| Compound | Energy gap (eV) |
|---|---|
| K4Hf3Se14 | 2.02 |
| Hf | 0 |
| HfRuP | 0 |
| Cs2HfCl6 | 5.6 |
| Hf5Re24 | 0 |
| RbHfCuS3 | 1.7 |